KSnAs is a semiconductor. Its band gap is 0.65 eV.

The band gap of KCo2As2 is 0 eV, as it is metallic.